As measured, UBe13 (Fm-3c) is found to have a unit cell of a = 10.268 Å, 9.67 Å³ per atom.

Pt0.99Pd0.08Se2 (P-3m1) was studied experimentally, and its unit cell equals a = 3.73 Å, c = 5.024 Å.